How wide is the band gap in CaIrO3? It's 0.34 eV. CaSb2 is a metal, with no band gap. ScCuCa0.01O2 exhibits a band gap of approximately 3.91 eV. CaV2O4 is characterized by a band gap of 0.07 eV. CaS is characterized by a band gap of around 4.4 eV. Consider CaTaO2N, which has a band gap of about 2.4 eV. Take the band gap of Ca2CdAs2 to be approximately 1.0 eV. KCaF3 has a wider band gap (10.86 eV) than CaMnGe2O6 (3.44 eV). CaAl2S4 has a 4.63 eV band gap.